Band-gap energy
- CsBiGeS4: 2.28 eV
- CsPbBrCl2: 2.88 eV